Cs2NaScI6 is a wide-gap material whose band gap is 3.1 eV. Cs2SnCl5.77Br0.23 is a wide-gap material whose band gap is approximately 4.63 eV. Consider CsLi0.2W1.8O6, which has a band gap of around 3.5 eV. Cs2BiAgBr6 has a 2.19 eV band gap. The band gap of CsGaSnS4 is about 3.02 eV. The accepted value for the band gap of Cs2SnS14 is around 2.44 eV.